cesium molybdenyl iodate
Band gap: 3.1 eV

Bi2Mo0.94W0.06O6
Band gap: 2.56 eV

zinc molybdenum oxide (ZnMoO4)
Band gap: 3.22 eV

SnMo6S8
Band gap: 0 eV

K0.3MoO3
Band gap: 0.15 eV

molybdic oxide (MoO3)
Band gap: 3.0 eV

molybdenum diboride
Band gap: 0 eV

CaMo6S8
Band gap: 0 eV

La2MoO6
Band gap: 3.65 eV

molybdenum borosilicide (Mo5SiB2)
Band gap: 0 eV